YAG (Y₃Al₅O₁₂) has a band gap of 6.5 eV.

Yttrium is a metal (E_g = 0 eV).

Diyttrium trichloride is a semiconductor whose band gap is approximately 1.14 eV.

For YMo₆Se₈, the band gap is zero.